Table 3. Band gap of some solids
Material	Eg (eV)
CeMg	0
Mg₂YVO₆	2.9
Zn0.95Mg0.05O	3.26
MgZn₂	0
LiMgP	2.43
magnesium antimonide	0.82